Some typical values of the energy gap are 0.45 eV for Mn₂O₃, 1.4 eV for La₂MnNiO₆, 1.1 eV for LuMnO₃, 0 eV for PdMn, 0 eV for MnAl₃, 0 eV for MnGe, 1.75 eV for Cd0.89Mn0.11Te, 3.5 eV for MnSiN₂, 2.6 eV for Mn0.55Zn0.45GeN2 and 0 eV for MnGa₄.